Bi2W2O9 is a semiconductor with a band gap of approximately 3.0 eV. For cobalt gallate, the band gap is around 3.55 eV. Take the band gap of NaIn0.9Fe0.1O2 to be 2.8 eV. NaCu2O2 has a band gap of 2.25 eV.